| Material | E_g (eV) |
|---|---|
| Na₂SrSiS₄ | 3.87 |
| Si₃(BiO₃)₄ | 4.35 |